CsI3 is known to have a forbidden gap of about 1.79 eV. The accepted value for the forbidden gap of SbSI is about 1.84 eV. NbI5 is known to have a forbidden gap of 1.0 eV. Mo6Te6I2 is metallic, so its forbidden gap is 0 eV.